For Cu2CdGeS0.8Se3.2, $E_g$ = 1.45 eV.

The forbidden gap in Cu2CdSiS4 amounts to about 2.45 eV.

The accepted value for the forbidden gap of Cd2GeO4 is 3.15 eV.

Cd3P2 has a 0.55 eV forbidden gap.

CdSiO3 is characterized by a forbidden gap of approximately 5.1 eV.

Rb2Au2Cd2S4 possesses a forbidden gap of approximately 2.81 eV.